CsSnBr2.01Cl0.99 exhibits a band gap of 2.1 eV.

CsSnBr0.99Cl2.01 has a band gap of 2.42 eV.

Ag6PS5Br is a semiconductor whose band gap is around 1.95 eV.

Sodium bromide (NaBr) is an insulator. Its band gap is 7.5 eV.

The valence and conduction bands of cesium europium bromide are separated by about 2.9 eV.

For CsPb2Cl3.57Br1.43, the band gap is 4.1 eV.